Reported measurements

- K2MnS2 (Ibam, orthorhombic K2MnS2 type, 4 K): magnetic order (experimental) antiferromagnetic